Measured properties

| formula | value [J/(mol K)], measured |
|---|---|
| Mn3Ge (P63/mmc): Magnetic entropy gained per mole of formula units on warming from the 120° antiferromagnetic state through the Néel transition (365 K) to the paramagnet, from the specific-heat anomaly between 300 and 400 K | 2.1 |